Bandgap
- BaBi2Nb2O9: 3.3 eV
- Nb2Sn2O7: 2.3 eV
- CoNb3S6: 0 eV
- NbCu3Se4: 2.14 eV
- Nb2GeC: 0 eV
- Cu3NbS3.4Se0.6: 2.44 eV
- GdNbO4: 4.93 eV
- NbBe12: 0 eV
- Zr0.25Nb0.75: 0 eV
- Ag2Nb4O11: 3.1 eV